Table 3. Gap of some solids
Material	$E_g$ (eV)
Ba₃Ta₂Se₉	1.6
Ba₂GdSbO₆	4.46
BaV₂SeO₈	2.13
BaAu₂S₂	2.49
Cu₂BaSnSe₄	1.72
Ba₃(VO₄)₂	3.8